Measured properties

[experimental] GeS2 (I-42d): X-ray density of GeS2 when it takes the HgI2-type P42/nmc structure (high-pressure phase GeS2-III, Z = 2) in place of I-42d; the value of the P42/nmc phase itself, not a difference: value = 3.438 g/cm3
[experimental] Ti (Im-3m): Density of single-phase bcc (beta) titanium from x-ray diffraction at a shock pressure of 65 GPa (a hot, shock-compressed state, not cold hydrostatic compression); density rises with pressure: value = 6.193 g/cm3
[experimental] TiO2 (Pbca): Density of TiO2 in the anatase structure (the density itself, not a difference), lower than the 4.12 g/cm3 of brookite (Pbca): value = 3.89 g/cm3
[experimental] Zr3Sn (Pm-3n, polycrystal): Measured mass density of Sn-deficient A15 Zr3Sn (composition about Zr4Sn). It matches Zr-on-Sn antisites on 20% of the Sn sites (7.22 g/cm3 expected), not vacancies on 25% of the Sn sites (6.77 g/cm3 expected): value = 7.2 g/cm3